Reported measurements

compound & method & unit cell \\
\hline
SrTeO3 (C2/c) & experiment & 18.33 Å³ per atom \\
Li4TeO5 (P-1) & experiment & a = 5.098 Å, b = 5.175 Å, c = 7.749 Å \\
CuGe2P3 (F-43m) & experiment & a = 5.368 Å \\
LiPt7 (Fm-3m) & experiment & a = 7.725 Å, 14.41 Å³ per atom \\